Table 3. Band gap of some solids
Material	$E_g$ (eV)
CeRh₃B₂	0
CeRu₄As₁₂	0.1
Ce₂PdIn₈	0
Ce₆Si₄S₁₇	2.56